What is the bandgap of LiZnPS4? It is approximately 3.38 eV.

With a bandgap of 2.59 eV, Li4CdSn2S7 is a semiconductor.